The conduction band of Rb₂Ba(MoO₄)₂ lies approximately 4.4 eV above its valence band. Another example is Ca₂InSbO₆, with a bandgap of approximately 4.5 eV. Tritin tetroxide (Sn₃O₄) has a 2.9 eV bandgap. The bandgap of K0.5Bi0.5TiO3 (3.01 eV) is narrower than that of H₄Pb₃C₄Br₄O₄ (3.71 eV). Ytterbium niobate (YbNbO₄) is characterized by a bandgap of 4.9 eV. Barium iridate exhibits a bandgap of around 0.15 eV. The bandgap of ZnFe₄CoO₈ is approximately 1.31 eV. Strontium bismuth niobium oxide (SrBi₂Nb₂O₉) is a wide-gap material with a bandgap of approximately 3.43 eV. The bandgap in Cu₆Ge₆O₂₄H₁₂ amounts to about 3.76 eV.